It takes 1.5 eV to lift an electron across the gap of copper tantalum nitride (CuTaN₂).

Ta₃Pb has no gap: it is a metal.